Table 5. Band gap of some solids
Material	E_g (eV)
Pb0.6Ge0.4Se	0.4
Cu₂PbO₂	1.7